VTa3S6 is a metal, with no band gap.

MgDy2S4 is a semiconductor whose band gap is 2.38 eV.

Calcium lanthanum sulfide (CaLa2S4) is a semiconductor whose band gap is about 2.7 eV.

E_g(Pb4(BO3)2SO4) = 3.65 eV.

How wide is the band gap in Ce3I(SiS4)2? It's 2.92 eV.

The conduction band of BaHf0.057Zr0.943S3 lies 1.87 eV above its valence band.

Consider Dy4GaSbS9, which has a band gap of 2.58 eV.

E_g(Cu2GeS2.4Se0.6) = 1.57 eV.

Li2CoSn3S8 is known to have a band gap of approximately 1.36 eV.

PbSnS3 is known to have a band gap of 1.05 eV.